When CdTe (F-43m, optical absorption, 300 K) is measured, the band gap is 1.5 eV.